- La0.85Sr0.15CoO3 (R-3c, rhombohedral perovskite, 300 K): unit cell (measured) a = 5.398 Å
- AuN5O14 (P21/c, 293 K): unit cell (measured) 13.02 Å³ per atom
- Lu0.5Ho0.5VO4 (I41/amd): unit cell (measured) a = 7.072 Å, c = 6.262 Å
- Ta3.91Hf1.01Nb0.03Ti0.03Zr0.02C4.62O0.11 (Fm-3m): unit cell (measured) a = 4.483 Å
- Mn3Al9Si (P63/mmc): unit cell (measured) a = 7.503 Å, c = 7.745 Å
- Nd2Ti2O7 (P21): unit cell (measured) 12.25 Å³ per atom
- LuRh2 (Fd-3m): unit cell (measured) a = 7.416 Å, 16.99 Å³ per atom
- Na0.77K0.01Fe0.82Mg0.08Al0.03Mn0.01Ti0.02S1.94P0.06O8 (C2/m): unit cell (measured) a = 8.043 Å, b = 5.139 Å, c = 7.115 Å